For U3Ni3Sb4, the bandgap is 0.27 eV. For V3Ni, the bandgap is zero. What is the bandgap of Ni5Zr? It has none, as it is a metal. ZrNi2Ga is metallic, so its bandgap is 0 eV. CaNi2As2 is a metal, with no bandgap. LuNi4P2 has a bandgap of 0 eV. It is a metal.